K8Na3Tl13 is a metallic conductor, and has no band gap. Consider LaHfO2N, which has a band gap of about 3.35 eV.